| formula | value [%], measured |
|---|---|
| Y2O3 (C2/m, powder, 295 K): Approximate relative volume drop when monoclinic B-type Y2O3 transforms to the hexagonal A-type phase at 23.5 GPa and room temperature; positive means the A-type phase is smaller | 2 |
| InAs (F-43m, powder): Volume decrease of InAs at the pressure-induced transition from zinc blende (F-43m) to rocksalt (Fm-3m) (positive means rocksalt is smaller) | 18 |
| Ni (Fm-3m, polycrystal): Approximate outward relaxation of the nearest Ni neighbours around a dilute substitutional Ru atom in fcc Ni, relative to the nearest-neighbour distance in pure Ni (positive means longer) | 0.6 |
| SiC (P63mc, 4-layer polytype, 295 K): Rise in room-temperature thermal conductivity on going from hexagonal 4H-SiC (along c, earlier measurements) to zinc blende 3C-SiC (isotropic, measured at over 500 W/(m K)); approximate, positive means 3C conducts better | 40 |